compound & method & unit cell \\
\hline
InSb (F-43m) & experiment & a = 6.478 Å, 33.98 Å³ per atom \\
Ba2Mn2Bi2O (P63/mmc) & experiment & a = 4.803 Å, c = 20.097 Å, 28.68 Å³ per atom \\
CaH12Cl2O6 (P321) & experiment & a = 7.876 Å, c = 3.954 Å, 10.12 Å³ per atom \\
Ca4Al6O13 (I-43m) & experiment & a = 8.86 Å, 15.12 Å³ per atom \\
EuNi2P2 (I4/mmm) & experiment & a = 3.938 Å, c = 9.469 Å, 14.68 Å³ per atom \\
RuAsS (P21/c, powder) & experiment & c = 6.02 Å \\
Cs2UBr4O2 (P21/c) & experiment & 33.64 Å³ per atom \\
SbBr3 (Pnma) & experiment & a = 8.25 Å, b = 9.96 Å, c = 6.68 Å, 34.31 Å³ per atom \\